CdYb2S4 has a bandgap of around 2.5 eV. LaYbS3 is a semiconductor whose bandgap is 1.6 eV. NaYbO2 is known to have a bandgap of approximately 4.5 eV. YbCuGe has a bandgap of 0 eV. It is a metal.